[measured] MnGe (P213): Sommerfeld coefficient = 16 mJ/(mol K²)
[measured] CeRuPO (P4/nmm, in the ferromagnetic state, extrapolated to 0 K, from the heat capacity, on a polycrystal): Sommerfeld coefficient = 77 mJ/(mol K²)
[measured] YCo9Si4 (I4/mcm, roughly, from the specific heat, on a polycrystal): Sommerfeld coefficient = 200 mJ/(mol K²)
[measured] AlLa (Cmcm, from the low-temperature heat capacity, on a single crystal): Sommerfeld coefficient = 2 mJ/(mol K²)
[measured] LaPd2Si2 (I4/mmm, at a low temperature, from the heat capacity): Sommerfeld coefficient = 6 mJ/(mol K²)
[measured] Pd (Fm-3m): Sommerfeld coefficient = 9.45 mJ/(mol K²)
[measured] Nb3Al (Pm-3n, by heat capacity): Sommerfeld coefficient = 36 mJ/(mol K²)
[measured] CuFe2Ge2 (Pmma, at a low temperature, from the heat capacity, on a polycrystal): Sommerfeld coefficient = 25.2 mJ/(mol K²)
[measured] U3Ni3Sn4 (I-43d, below 0.4 K, from the heat capacity, on a single crystal): Sommerfeld coefficient = 390 mJ/(mol K²)
[measured] Be13Np (Fm-3c, roughly, the value for 0 K, by heat capacity, on a single crystal): Sommerfeld coefficient = 900 mJ/(mol K²)